Na6Pb3(PS4)4
Bandgap: 2.7 eV

Pb2VO2(SeO3)2Cl
Bandgap: 2.41 eV

PbGd2Te4
Bandgap: 0.46 eV

PbCl2
Bandgap: 4.88 eV

Pb2Se2O7
Bandgap: 3.49 eV

Tl4PbI6
Bandgap: 2.35 eV

SnTe(PbSe)4
Bandgap: 0.14 eV

PbS
Bandgap: 0.41 eV

Pb0.1Cd0.9I2
Bandgap: 2.96 eV

ZnGa6Pb5S15
Bandgap: 2.32 eV